| Crystal | Eg (eV) |
|---|---|
| zinc monoarsenide (ZnAs) | 0.9 |
| Zn0.76Ga0.24N0.24O0.76 | 2.83 |
| RbZn₂BBr₂O₃ | 5.79 |
| zinc silicon diphosphide (ZnSiP₂) | 2.1 |
| SmZnAsO | 1.9 |
| Zn0.1Cd0.9Te0.1S0.9 | 2.16 |
| zinc nitride fluoride | 2.8 |
| Sr₂ZnGe₂OS₆ | 3.3 |
| Cu2ZnSnS0.92Se3.08 | 1.19 |
| ZnCr₂Se₄ | 1.28 |